Na3OCl (Pm-3m, powder, 295 K) was studied experimentally, and its unit cell equals a = 4.49 Å.
Mn5O8 (C2/m) was studied experimentally, and its unit cell equals 10.4 Å³ per atom.
GdS1.01O0.015 (Fm-3m) was studied experimentally, and its unit cell equals a = 5.57 Å.
As measured, DyRh4B4 (I41/acd) is found to have a unit cell of a = 7.45 Å, c = 14.95 Å.
As measured, In2Si2Pb2O9 (Pna21) is found to have a unit cell of a = 10.53 Å, b = 11.37 Å, c = 7.02 Å, 14.0 Å³ per atom.
Sc0.75Hf0.25Al3 (Pm-3m) was studied experimentally, and its unit cell equals a = 4.09 Å.
Cu9P4H2O20 (P-1, 297 K) was studied experimentally, and its unit cell equals 10.8 Å³ per atom.
As measured, C8H5Fe2O6S2 (P-1, 293 K) is found to have a unit cell of 14.7 Å³ per atom.
C14H6F2N2OS (P-1, 298 K) was studied experimentally, and its unit cell equals 11.6 Å³ per atom.
As measured, Cs2Na2B10O17 (C2/c) is found to have a unit cell of 12.2 Å³ per atom.
CaNiP2O7 (P-1) was studied experimentally, and its unit cell equals a = 6.43 Å, b = 6.54 Å, c = 6.51 Å.
YZn12 (I4/mmm) was studied experimentally, and its unit cell equals a = 8.88 Å, c = 5.19 Å, 15.7 Å³ per atom.